RuSb₂ exhibits a band gap of approximately 0.3 eV.

RuTe₂ is a narrow-gap material with a band gap of about 0.25 eV.

For URu₂Al₁₀, the band gap is zero.

BaRu₄Sb₁₂ has a band gap of 0 eV. It is a metal.

RuS₂ is characterized by a band gap of 1.3 eV.

Sn₇Ru₃ is a metal (E_g = 0 eV).

B₄Ru₄Y is metallic, so its band gap is 0 eV.

Rh has a band gap of 0 eV. It is a metal.

La₂Rh₃Ge₅ has no band gap: it is a metal.

RhP has no band gap: it is a metal.